| Compound | $E_g$ (eV) |
|---|---|
| MoH2Te2O8 | 3.39 |
| LaH2 | 0 |
| VH0.5 | 0 |
| SiHO0.14 | 2.47 |
| H2O | 7.4 |
| PdH | 0 |
| C4H10N2O4 | 5.1 |
| C6H6 | 8.0 |
| LaH3 | 1.87 |
| C5H6ClN3O2 | 2.87 |